Laboratory data

formula	linear thermal expansion coefficient (measured) [10⁻⁶/K]
Ca4.97Na0.04Ce0.02P2.98Si0.01S0.02O12.03F0.92Cl0.06H0.03 (P63/m, in the basal plane, 295 to 1173 K)	14
Zr2Co0.688Ni0.312 (I4/mcm, 303 to 573 K)	9
Pt0.68Rh0.32 (Fm-3m, solid solution, 273.15 K)	8.7
GdVO4 (I41/amd, powder, in the basal plane, 303 to 1173 K)	4
TiFe2O5 (Cmcm, along b, 293 to 1293 K)	10
BeAl2O4 (Pnma, along a, 298 to 963 K)	8.5
CoTeO4 (P21/c, powder, along b, 298 K)	11
Mo0.813V0.187 (Im-3m, 310 to 1273 K)	6.8
Nb2AsC (P63/mmc, powder, along c, 298 to 1073 K)	11
BN (P63/mmc, powder, hexagonal layered, AA' stacking, 298 to 1280 K)	13
CsAlSiO4 (Pna21, powder, 273 K)	12
Mg3Al2(SiO4)3 (Ia-3d, 298 K)	7.5